## AlPd (Pm-3m, polycrystal, 1133 K): Solubility of Mo in CsCl-type PdAl at 860 °C: Mo content of the PdAl phase (54.0 at.% Pd, 46.0 at.% Al) in equilibrium with the Mo-rich ternary phase Mo19.0Pd18.8Al62.2; no dissolved Mo was found, with the value reported to 0.1 at.%
Experimental results
value: 0 at.% Mo

## TiCo (Pm-3m, 1223 K): Solubility limit of Mo in B2 TiCo at 950 °C: the greatest Mo content of the phase in the Co-Mo-Ti isothermal section, in at.% of all atoms (the sublattice that Mo occupies is not stated)
Experimental results
value: 5.4 at.% Mo